Some typical values of the band gap are 0.3 eV for barium titanium sulfide, 2.21 eV for Ba2Cd2Cu2S5, 4.46 eV for Ba2GdSbO6, 2.93 eV for Ba2TeO, 3.12 eV for Ba2SrSc2Cu2S2O5, 2.94 eV for barium indate, 0.7 eV for Ba8Al2IrO14, 6.26 eV for Ba0.999Eu0.001ClI, 2.46 eV for Ba2CoWO6 and 0.23 eV for BaZn2As2.